Experimental results

formula	value (measured) [eV/GPa]
HfSe2 (P-3m1): Pressure coefficient dEg/dP of the indirect band gap of bulk 1T-HfSe2 under hydrostatic pressure (negative: the gap narrows on compression, tending to vanish near 10 GPa)	-0.1
HfS2 (P-3m1, powder): Approximate rate at which the indirect (Tauc) band gap of 1T-HfS2 narrows with pressure, -dEg/dP, from 0 to 8.6 GPa (positive = gap decreases; the gap is 1.97 eV at ambient pressure)	0.06
HfSe2 (P-3m1): Hydrostatic pressure coefficient dEg/dP of the indirect band gap of bulk 1T-HfSe2; negative means the gap narrows under compression. One-figure value from the abstract of a diamond-anvil optical absorption study accompanied by DFT	-0.1
BaZrS3 (Pnma, film, 295 K): Change of the direct band gap of BaZrS3 per GPa of hydrostatic pressure (not biaxial strain), as a rough average from 0 to 8.1 GPa at 295 K; negative means the gap narrows under compression, and the shift is slightly non-linear	-0.015
KI (Fm-3m): Shift of the lowest (1s) exciton energy, the optical gap of rock-salt KI, per unit hydrostatic pressure (not biaxial strain); positive means the energy rises on compression	0.16
P (Cmce): Rate at which the direct band gap of bulk black phosphorus falls with hydrostatic pressure (-dEg/dP; positive means the gap narrows), linear up to gap closure near 1.8 GPa	0.19
GaAs (P63mc, nanostructure): Linear hydrostatic pressure slope dE0/dP of the direct gap E0 of wurtzite GaAs at room temperature, over 0 to 11.8 GPa (positive means the gap widens under compression), fitted to two Raman resonances and a literature zero-pressure gap of 1.52 eV; +/-0.003	0.087